Cesium tin(IV) chloride (Eg = 3.9 eV) is a wide-gap material.

Cu2ZnSnS0.92Se3.08 exhibits a band gap of around 1.19 eV.

Ni2SnU2 is a metal, with no band gap.

Cu6Sn5 is metallic, so its band gap is 0 eV.

Cu2Sn0.5Si0.5S3 is a semiconductor with a band gap of about 1.4 eV.

The valence and conduction bands of Cs2Sb2Sn3S10 are separated by 2.34 eV.